The band gap is 3.5 eV for CsIn0.33W1.67O6, 0 eV for RhW, 1.8 eV for CuBi(WO4)2, 3.6 eV for barium calcium tungstate (Ba2CaWO6), 4.3 eV for KY(WO4)2, 3.1 eV for sodium tetratungstate (Na2W4O13), 1.2 eV for tungsten(IV) selenide, 3.6 eV for strontium magnesium tungstate (Sr2MgWO6), 4.06 eV for magnesium wolframate and 0.98 eV for Mo0.91W0.09Te2.